Table 7. Energy gap of some solids
Material	Eg (eV)
ScTlS2	1.51
Cu2Tl2SnS4	1.4
Tl2O3	1.4
Tl2SnS3	1.44
TlSbP2Se6	1.68
Tl6SI4	2.04